The band gap of GeIrZr is 0 eV, as it is metallic. What is the band gap of IrNb? It has none, as it is a metal.